Experimental results

compound & method & magnetic order \\
\hline
GdO3V (Pnma, of the V moments, at 1.8 K, by magnetometry, on a single crystal, for V) & experiment & antiferromagnetic \\